$E_g$(K3Ta3B2O12) = 4.0 eV.

The valence and conduction bands of copper tantalum selenide are separated by about 2.35 eV.

How wide is the band gap in Sr4Ta2O9? It's 4.81 eV.

What is the band gap of pentatantalum trisilicide (Ta5Si3)? It has none, as it is a metal.

For CrTa3S6, the band gap is zero.

The band gap of NiTa2 is 0 eV, as it is metallic.

For PbTa4O11, $E_g$ = 3.8 eV.

MnTa3S6 is a metallic conductor, and has no band gap.

Rb3Ta2AsS11 is known to have a band gap of 2.21 eV.

Ta3Rh is a metal, with no band gap.